KCdCO3F's bandgap is 5.11 eV. CdP2 is a semiconductor with a bandgap of 2.02 eV. CdAlInS4 is known to have a bandgap of around 3.2 eV. Cu2CdGeS1.6Se2.4 is known to have a bandgap of approximately 1.61 eV.